Band gap
- ZrGeTe4: 0.5 eV
- ZrSnS3: 1.16 eV
- ZrSe3: 1.1 eV
- ZrRhSi: 0 eV
- Zr0.75Nb0.25B2: 0 eV
- ZrI2: 0.1 eV